Another example is BaZrN2, with a band gap of 1.97 eV.

The valence and conduction bands of Ba2ScTaO6 are separated by 4.66 eV.

The conduction band of Ba3In2Cu2Se2O5 lies about 1.32 eV above its valence band.

Ba3In2O5Cu2S0.5Se1.5 is a semiconductor whose band gap is 1.44 eV.